What is the energy gap of UPt₄Ir? It has none, as it is a metal. LaPt has an energy gap of 0 eV. It is a metal. Zr₅Pt₃ has no energy gap: it is a metal. The energy gap of U₂Pt₂In is 0 eV, as it is metallic. Platinum diantimonide possesses an energy gap of 0.1 eV. Li₂Pt₃B has an energy gap of 0 eV. It is a metal. Pt₅Th is a metallic conductor, and has no energy gap. The energy gap of CaPtAs is 0 eV, as it is metallic. The energy gap of CaPtIn₂ is 0 eV, as it is metallic. What is the energy gap of Cu₃Pt? It has none, as it is a metal.